{"formula": "Bi2Se3 (C2/m, monoclinic phase II to bcc-like monoclinic phase III, 300 K): onset of sevenfold C2/m to bcc-like C2/m transition, completed just above 30.5 GPa", "source": "experimental", "value [GPa]": 26.5}
{"formula": "YS (Fm-3m, powder): Resistance of the rock-salt cell volume to hydrostatic compression, as the zero-pressure bulk modulus B0 = -V dP/dV (positive: the volume shrinks as pressure rises), from a Birch-Murnaghan fit to volumes measured from 0 to 23 GPa with B0' fixed at 4; uncertainty 5 GPa; no phase transition seen in that range", "source": "experimental", "value [GPa]": 93}
{"formula": "Ge(BiTe2)2 (R-3m): Pressure at which superconductivity first appears as GeBi2Te4 is compressed, which the authors associate with the first structural transition, from the ambient R-3m phase to C2/m (an indirect marker of that transition)", "source": "experimental", "value [GPa]": 6.6}
{"formula": "SrO (Fm-3m): Pressure at which SrO transforms from rocksalt (B1, Fm-3m) to the CsCl type (B2, Pm-3m) on static compression, uncertainty 4 GPa, ruby scale", "source": "experimental", "value [GPa]": 36}
{"formula": "OsB2 (Pmmn): Pressure up to which the orthorhombic Pmmn phase was found to persist on compression (a lower bound on any transition pressure, not an observed transition)", "source": "experimental", "value [GPa]": 34}
{"formula": "BaF2 (Fm-3m, powder): Zero-pressure bulk modulus of the Ni2In-type P63/mmc phase of BaF2 (the value itself, against 56.9 GPa quoted for the fluorite phase), from a Birch-Murnaghan fit to data at 15-33 GPa in helium with K0' fixed at 4.67; uncertainty 5 GPa", "source": "experimental", "value [GPa]": 56}
{"formula": "Co (Fm-3m, 298 K): Elastic constant c33 (along the hexagonal c axis) of cobalt in the hcp structure instead of fcc, at 298 K", "source": "experimental", "value [GPa]": 358.1}
{"formula": "(NH4)2PtI6 (Fm-3m, powder, cubic to tetragonal): Fm-3m to P4/mnc, new diffraction peaks on compression", "source": "experimental", "value [GPa]": 0.5}
{"formula": "SiO2 (P42/mnm): Pressure of the transition from rutile-type stishovite to the CaCl2-type phase, where the pressure dependence of the soft B1g Raman mode changes abruptly and the Eg mode splits", "source": "experimental", "value [GPa]": 50}
{"formula": "Si (Fd-3m): Pressure at which diamond-cubic Si begins to transform to the β-tin phase (which appears together with the Imma phase), on compression in helium at room temperature", "source": "experimental", "value [GPa]": 13.1}
{"formula": "As2S3 (P21/c, powder, monoclinic layered orpiment): semiconductor to metal transition", "source": "experimental", "value [GPa]": 42}